compound, source, value [cm-1]
"Ga2O3 (R-3c, 77 K): Wavenumber of a second O-H stretching line in alpha-Ga2O3 implanted with about 1e20 H per cm3, at 77 K. It comes from a separate centre, tentatively a Ga vacancy holding more than one H, not from H on an O site", measured, 3331